Going from CsCdBr₃ to BaBrI, the gap rises from 4.1 eV to 5.58 eV.